Gap
- trimagnesium diantimonide (Mg₃Sb₂): 0.82 eV
- magnesium selenide: 4.05 eV
- K2Mg0.5Zn2.5Se4: 3.06 eV
- MgSn(OH)₆: 4.09 eV